Measured properties

| compound | exciton binding [eV], measured |
|---|---|
| ZnTe (F-43m, give or take 0.011, at room temperature, by photothermal and photoluminescence spectroscopy, on a melt-grown crystal) | 0.013 |
| MgO (Fm-3m, by optical reflectance) | 0.08 |
| CdSe (F-43m, below 200 K, from the photoluminescence's thermal quenching, on a film) | 0.016 |